Na0.3K0.7Ag2PS4 possesses a bandgap of 2.89 eV. What is the bandgap of RbTaGeS5? It is 1.92 eV. Hg3S2Cl2 has a wider bandgap (2.56 eV) than zirconium(IV) sulfide (ZrS2) (1.68 eV). Consider Ba3GeS5, which has a bandgap of about 3.0 eV. SrScCuS3 is characterized by a bandgap of 2.24 eV. What is the bandgap of CuHgSCl? It is 1.52 eV. It takes 2.87 eV to lift an electron across the bandgap of La5As2S9Cl3. LaTmS3 exhibits a bandgap of 1.6 eV. How wide is the bandgap in cadmium thioaluminate? It's 4.2 eV.